Zn0.4Mg0.6WO4 possesses a bandgap of 4.76 eV.

It takes 3.9 eV to lift an electron across the bandgap of Pb2WO5 (C2/m).